PrRh2Si2 is a metal (Eg = 0 eV).

The gap of PRhTa is 0 eV, as it is metallic.

Zr75Rh25 is a metal (Eg = 0 eV).

HfRh3 is a metal (Eg = 0 eV).